What is the band gap of Nb3Be? It has none, as it is a metal.

Nb3Be2 has no band gap: it is a metal.

What is the band gap of PuBe13? It has none, as it is a metal.

Zn0.59Be0.41Se has a band gap of 3.64 eV.